Table 1. Band gap of some solids
Material	E_g (eV)
Ba2GdSbO6	4.46
RbPbCO3F	4.1